Some typical values of the band-gap energy are 3.2 eV for CaMg2N2, 1.5 eV for Ca6As1.01Sb0.99N2, 0.84 eV for Ca6SiGeO2, 3.7 eV for ZnCaOS, 3.76 eV for Ca0.95Mn0.05MoO4 and 0 eV for CaRh2.